NbC0.5
Band gap: 0 eV

MnNb3S6
Band gap: 0 eV

Bi2InNbO7
Band gap: 2.7 eV

KCa2Nb3O10
Band gap: 3.5 eV